Cu2.03Zn1.04Ge0.66Si0.31Se4 has a 1.47 eV band gap.

The band gap in CuIn0.88Ga0.12Se2 amounts to 1.02 eV.

What is the band gap of Bi1.5Sb0.5Te1.7Se1.3? It is 0.24 eV.

Ba2BiInSe5 possesses a band gap of about 1.4 eV.

The accepted value for the band gap of In2FeS3.6Se0.4 is approximately 1.33 eV.

RbHfCuSe3 (Eg = 1.2 eV) is a semiconductor.

Consider (TaSe4)2I, which has a band gap of approximately 0.26 eV.

For copper zinc silicon selenide (Cu2ZnSiSe4), Eg = 2.2 eV.

Ag0.5Ga0.5Ge0.5Se2 has a 1.86 eV band gap.

It takes 2.04 eV to lift an electron across the band gap of Cu1.97Zn0.98Ge0.09Si0.93Se4.